Bandgap
- CrSb2: 0.16 eV
- TmCrO3: 3.29 eV
- Cr2N: 0 eV
- HgCr2Se4: 0.84 eV